The band-gap energy is 0 eV for LaCo2AsN, 8.3 eV for La2CaB10O19, 1.5 eV for CuLaPbS3, 0 eV for LaCoGe3, 0 eV for B2LaRh3 and 0 eV for LaCuSb2.